Bi2O3 (α)
Bandgap: 2.85 eV

BiNiO3
Bandgap: 1.1 eV

ThSO
Bandgap: 2.22 eV

Ag2Nb4O11
Bandgap: 3.1 eV

FeNb2O6
Bandgap: 2.08 eV

Mn(SbO2)2
Bandgap: 2.65 eV